The band gap is 2.38 eV for Ce4Si3S12 and 0 eV for LaPd2Si2.